It takes about 3.75 eV to lift an electron across the band gap of Zn₂Te₃O₈. Cs₂ZnSn₃Se₈ is characterized by a band gap of approximately 2.12 eV. ZnSnO₃ possesses a band gap of about 3.5 eV. BaZn₂As₂ possesses a band gap of around 0.23 eV.